Table 3. Band gap of some solids
Material	$E_g$ (eV)
Tl2SnHgSe4	1.26
Hg3Bi2S2Cl8	3.26
Li2HgGeSe4	2.27
BaHgSnSe4	1.98